Going from Ti4O7 to BiOBr0.875I0.125, the bandgap rises from 0.25 eV to 2.0 eV.

Gd2CuO4 has a 1.41 eV bandgap.

The bandgap in TiOBr amounts to about 1.65 eV.

Pr3WO6Cl3 has a 3.34 eV bandgap.

The bandgap of CoTiO3 is approximately 2.25 eV.

ThO2 has a wider bandgap (5.75 eV) than TmV2BiO8 (2.61 eV).

The bandgap of LiBi4Nb3O14 (3.0 eV) is narrower than that of LiCoPO4 (4.6 eV).